{"formula": "NiSe2 (Pa-3): Lowest Se content x in NiS2-xSex at which the resistivity is still metallic (no gap) at all temperatures below 300 K; NiSe2 is x = 2, so this is about 65% of the Se replaced by S, and crystals with more S turn semiconducting", "source": "lab-measured", "value [x in NiS2-xSex]": 0.69}